| Crystal | Band gap (eV) |
|---|---|
| Al3Nb | 0 |
| Nb0.6Ir0.4 | 0 |
| NbAgSe2O7 | 3.12 |
| FeNb2O6 | 2.08 |